Band gap
- Bi5O7I: 2.59 eV
- K0.5Bi0.5TiO3: 3.01 eV
- BiOBr: 2.75 eV
- LaBi2ClO4: 2.79 eV